Table 5. Band gap of some solids
Material	Eg (eV)
elemental rubidium (Rb)	0
Rb₆Ta₄S₂₅	2.35
Zr₅Re₂₄	0
C₂ReW	0
Hf₅Re₂₄	0
Ta₂Re₃	0